When BaGdCuSe3 (Cmcm, diffuse reflectance) is measured, the band gap is 2.0 eV.

Researchers measured Na2Zn2S3 (C2/c, powder, diffuse reflectance) and found that its band gap is 3.6 eV.